Eu(MgBi)2's band gap is approximately 0.3 eV. Bi2Pd is metallic, so its band gap is 0 eV. How wide is the band gap in Ag2BiO3? It's around 1.25 eV. SrPd2Bi2 is a metallic conductor, and has no band gap. With a band gap of approximately 3.25 eV, Bi12SiO20 is a wide-gap material. BiSbYO4Cl is characterized by a band gap of 2.35 eV.